Laboratory data

## CdF2 (Fm-3m, 295 K)
Experimental results
linear thermal expansion coefficient: 21 10⁻⁶/K

## Y2Si2O7 (C2/m, powder, along a, 293.15 to 1473.15 K)
Experimental results
linear thermal expansion coefficient: 5.7 10⁻⁶/K

## Pt0.79Rh0.21 (Fm-3m, solid solution, 273.15 K)
Experimental results
linear thermal expansion coefficient: 8.8 10⁻⁶/K

## Ni(CN)2 (I41/amd, powder, in the basal plane, 295 K)
Experimental results
linear thermal expansion coefficient: -6.5 10⁻⁶/K

## Ge3Pb5O11 (P3, in the basal plane, 295 to 450 K)
Experimental results
linear thermal expansion coefficient: 7.8 10⁻⁶/K

## W (Im-3m, 293 K)
Experimental results
linear thermal expansion coefficient: 4.5 10⁻⁶/K

## Zr2Co0.248Ni0.752 (I4/mcm, in the basal plane, 303 to 573 K)
Experimental results
linear thermal expansion coefficient: 14 10⁻⁶/K

## Ca2SiO4 (P21/c, powder, 295 to 923 K)
Experimental results
linear thermal expansion coefficient: 14 10⁻⁶/K

## C4H4N6O5 (P21/c, 298 to 513 K)
Experimental results
linear thermal expansion coefficient: 70 10⁻⁶/K

## Au (Fm-3m, 298 K)
Experimental results
linear thermal expansion coefficient: 14 10⁻⁶/K

## EuVO4 (I41/amd, powder, in the basal plane, 303 to 1173 K)
Experimental results
linear thermal expansion coefficient: 4.2 10⁻⁶/K

## PbTe (Fm-3m, 300 K)
Experimental results
linear thermal expansion coefficient: 20 10⁻⁶/K

## LaAgSb2 (P4/nmm, 300 K)
Experimental results
linear thermal expansion coefficient: 15 10⁻⁶/K

## Cu3Sn (Pmmn, polycrystal, 293 K)
Experimental results
linear thermal expansion coefficient: 19 10⁻⁶/K

## Al2SiO5 (Pnma, 293 to 673 K)
Experimental results
linear thermal expansion coefficient: 4.7 10⁻⁶/K